Table 1. Band gap of some solids
Material	$E_g$ (eV)
ScTlS2	1.51
Tl3SbS3	1.8